CsSnCl0.3Br2.7 possesses a band gap of about 1.87 eV.

The band gap of Cu3Sn is 0 eV, as it is metallic.